Take the band gap of LaTmS3 to be 1.6 eV.

The band gap of ZnTm2S4 is approximately 3.6 eV.

B4Rh4Tm is a metal ($E_g$ = 0 eV).

For Tm2S3, the band gap is 2.43 eV.